LiAlSe₂
Band gap: 3.6 eV

LiIn(IO₃)₄
Band gap: 4.27 eV

LiGaS₂
Band gap: 4.15 eV

LiMgP
Band gap: 2.43 eV

Li₂CdSiS₄
Band gap: 3.76 eV

Li₂HfTeO₆
Band gap: 3.98 eV

LiGaO₂
Band gap: 5.6 eV

K0.8Ti1.73Li0.27O4
Band gap: 3.79 eV

LiAlB₁₄
Band gap: 1.82 eV

LiLa₃GeS₇
Band gap: 3.02 eV